CeRu2Ge2 has a band gap of 0 eV. It is a metal.

PrRu4Sb12 is metallic, so its band gap is 0 eV.

It takes 1.38 eV to lift an electron across the band gap of RuS1.96.

Mo4Ru2Se8's band gap is 1.3 eV.

CeRuSiH is metallic, so its band gap is 0 eV.

Sr(RuO3)2 possesses a band gap of around 0.4 eV.

LaRu2Si2 is a metal ($E_g$ = 0 eV).

The accepted value for the band gap of RuS2 is 1.3 eV.

LuRu2 has a band gap of 0 eV. It is a metal.

RuAsS is a semiconductor with a band gap of 1.2 eV.